Forbidden gap
- RbLaTa2O7: 3.88 eV
- NiWO4: 2.97 eV